Band gap
- NiNb2O6: 2.2 eV
- YSi3Ni: 0 eV
- V3Ni: 0 eV
- Ce2Ni3Si5: 0 eV